The band gap is 2.34 eV for TlSbP₂S₆, 4.18 eV for ScV0.2P0.8O4, 1.17 eV for cadmium tin phosphide (CdSnP₂), 2.3 eV for Rb₆(PS₅)(P₂S₁₀), 2.49 eV for CdAg₂(PS₃)₂ and 3.3 eV for boron thiophosphate (BPS₄).